Some typical values of the bandgap are 1.1 eV for LaVO3, 4.5 eV for Zn3Ta2O8, 3.1 eV for ZnS0.7O0.3 and 3.8 eV for YInO3.